AgHgAsS3
Bandgap: 1.9 eV

TlTaS3
Bandgap: 0.78 eV

BaPrCuS3
Bandgap: 2.1 eV

Cs2SnS14
Bandgap: 2.44 eV